The band gap of Na2SnO3 is 4.2 eV.

The band gap of CeNi2Sn2 is 0 eV, as it is metallic.

LuPd2Sn has no band gap: it is a metal.

Sn2S3 is characterized by a band gap of 1.1 eV.

With a band gap of approximately 3.5 eV, PbSnF4 is a wide-gap material.

SnMo6S8 has no band gap: it is a metal.

SnPbO3 is a semiconductor whose band gap is about 2.8 eV.

The accepted value for the band gap of SrCdSnS4 is around 2.05 eV.

CsSnCl0.3Br2.7 is known to have a band gap of around 1.87 eV.

Cs2SnCl5.11Br0.89 has a 4.42 eV band gap.